Take the bandgap of CuPb13Sb7S24 to be about 1.44 eV. Cs4PbI6's bandgap is approximately 3.38 eV. Consider SnTe(PbSe)4, which has a bandgap of 0.14 eV. With a bandgap of around 0.25 eV, Pb0.97Ge0.03Se is a narrow-gap material.